Measured properties

composition & method & unit cell \\
\hline
ZnFe4CoO8 (Fd-3m) & experiment & a = 8.407 Å \\
ZnGa2Te4 (I-4, powder) & experiment & a = 5.93 Å, c = 11.859 Å \\
NaMgInP2 (P-3m1) & experiment & a = 4.241 Å, c = 7.234 Å \\
GdTiGe (I4/mmm) & experiment & a = 4.06 Å, c = 15.412 Å, 21.17 Å³ per atom \\
Mn0.75Co0.25PS3 (C2/m) & experiment & a = 6.02 Å, b = 10.462 Å, c = 6.761 Å \\
C7H8O3 (P-1, 293 K) & experiment & 9.56 Å³ per atom \\
TiFe0.7Ni0.3 (Pm-3m) & experiment & a = 2.993 Å \\
(NH4)2CuCl4 (Cmce) & experiment & c = 7.2 Å \\
C10H10AuN2S8 (P-1, 150 K) & experiment & 13.30 Å³ per atom \\
UH5C6N2O7 (P21/c, 293 K) & experiment & 11.39 Å³ per atom \\
TiO2 (I41/amd, film) & experiment & a = 3.785 Å, c = 9.511 Å \\
RbMnFe(CN)6 (F-43m, high-temperature cubic Mn(II)Fe(III) phase, 300 K) & experiment & a = 10.5 Å \\
CdPb2O2Cl2 (C2/m) & experiment & a = 12.392 Å, b = 3.804 Å, c = 7.658 Å \\
H2C2O (P21, 262 K) & experiment & 10.77 Å³ per atom \\
K2IrCl6 (Fm-3m, 200 K) & experiment & a = 9.725 Å \\
Er2TiAl3 (R-3m, powder, 295 K) & experiment & a = 5.631 Å \\
Bi (R-3m, 78 K) & experiment & a = 4.535 Å, c = 11.814 Å, 35.07 Å³ per atom \\
C4H6ON3Cl (P21/c, 90 K) & experiment & 10.21 Å³ per atom \\
Zn2P3H19C5N2O13 (P21, 293 K) & experiment & 9.31 Å³ per atom \\
Ba2YbNbO6 (Fm-3m, powder) & experiment & a = 8.384 Å \\
Cu4P2O9 (P-1) & experiment & 11.25 Å³ per atom \\
Nb0.84Ti0.16FeSb (F-43m, 95.7% dense) & experiment & a = 5.942 Å \\
KH (Fm-3m, powder, 300 K) & experiment & a = 5.71 Å \\
BHO2 (Pnma) & experiment & a = 9.688 Å, b = 6.261 Å, c = 8.046 Å, 10.17 Å³ per atom \\
CuAl2O4 (Fd-3m) & experiment & a = 8.083 Å \\
CoFeMnGe (F-43m, powder, 300 K) & experiment & a = 5.763 Å \\
Ba3Ta6Si4O26 (P-62m) & experiment & a = 8.99 Å, c = 7.79 Å, 13.98 Å³ per atom \\
GdHO (Fm-3m) & experiment & a = 5.385 Å \\
Zn0.92Ga0.08O (P63mc, doped, wurtzite) & experiment & a = 3.247 Å, c = 5.201 Å \\
Hf0.5In0.5Pd (Pm-3m) & experiment & a = 3.266 Å \\
TlPO3 (P21/c, 296 K) & experiment & b = 4.243 Å \\
Ca2Y2Si4H2CO16 (Pnma) & experiment & a = 14.31 Å, b = 13.011 Å, c = 6.757 Å, 11.65 Å³ per atom \\